Zn₂BHO₄'s forbidden gap is 5.33 eV.

For YRh₄B₄, the forbidden gap is zero.

Eg(Sr₂Co(BO₃)₂) = 3.5 eV.

WB has no forbidden gap: it is a metal.

How wide is the forbidden gap in B₁₂As₂? It's 3.47 eV.

Mo₂NiB₂ is a metal, with no forbidden gap.